Some typical values of the band gap are 0 eV for ThB, 6.19 eV for BaAl₂B₂O₇, 0 eV for B₂Ru₃Th, 1.0 eV for CaB₆, 0 eV for Nb₃B₂ and 0 eV for Zr0.75Nb0.25B2.